Bandgap
- Lu2SiO5: 6.6 eV
- Lu2EuSe4: 1.7 eV